Na3Si17 is a metallic conductor, and has no energy gap.

Take the energy gap of Cs2NaLu0.995Ce0.005Br6 to be approximately 6.46 eV.